LaPtBN has no bandgap: it is a metal.

LaHfO2N is a wide-gap material whose bandgap is around 3.35 eV.

Take the bandgap of C14H14N2O2 to be about 2.5 eV.

It takes approximately 2.2 eV to lift an electron across the bandgap of Al5C3N.

Consider AlN, which has a bandgap of approximately 6.2 eV.

What is the bandgap of C28H20F4N6? It is 0.81 eV.

C16H22Br6F2N2Sn and SnC2(SN)2 have bandgaps of 2.58 and 3.37 eV, respectively.

How wide is the bandgap in MnGeN2? It's 2.5 eV.

Zn3WN4's bandgap is approximately 4.0 eV.